Band gap
- TeI (α): 1.32 eV
- AgBiI4: 1.72 eV
- ZnI2: 4.75 eV
- ZrI2: 0.1 eV
- CuI: 3.0 eV
- (TaSe4)2I: 0.26 eV